Ni2Mo3O8
Band gap: 1.7 eV

Mo3C2
Band gap: 0 eV

cadmium telluromolybdate (CdMoTeO6)
Band gap: 3.59 eV

Ba2Mo15Se19
Band gap: 0 eV